Band gap
- Hf3N4: 1.8 eV
- C22H18NPCuI: 2.3 eV
- Ca3PbN: 0 eV
- Sr3.00N0.97O0.050Bi1.060: 0.89 eV
- LuN: 1.6 eV
- RbTaN2: 2.5 eV